UAu₂Si₂ has no bandgap: it is a metal.

The accepted value for the bandgap of Si₆O₃H₆ is 2.6 eV.

Take the bandgap of Si0.068Ge0.916Sn0.016 to be approximately 0.71 eV.

Chromium disilicide possesses a bandgap of approximately 0.35 eV.

Na₂Ba₆Si₄₆ is a metal ($E_g$ = 0 eV).

Cu2.03Zn1.04Ge0.66Si0.31Se4 is a semiconductor. Its bandgap is 1.47 eV.

Dicobalt silicide is a metal ($E_g$ = 0 eV).

CePd₂Si₂ has no bandgap: it is a metal.

$E_g$(Ag₂BaSiSe₄) = 1.83 eV.

Thorium disilicide (ThSi₂) has no bandgap: it is a metal.